Table 9. Energy gap of some solids
Material	Eg (eV)
Li0.016Ni0.984O	3.85
Cu0.75Ni0.25	0
LaNi₂Cu₃	0
Li₂NiSn₃S₈	1.35
Ca₂NiOsO₆	0.33
FeNiSb₆	0.16
La₇Ni₃	0
NiCl₂	4.7
La₃Ni₄P₄O₂	0
UNi₂Si₂	0